The conduction band of Li0.6Ag0.4GaS2 lies about 3.4 eV above its valence band. With a band gap of approximately 2.23 eV, Sm4GaSbS9 is a semiconductor. Cu0.675Ga0.62Ge0.365S2 has a band gap of approximately 2.24 eV. What is the band gap of Sr2GaO3CuSe? It is 1.86 eV.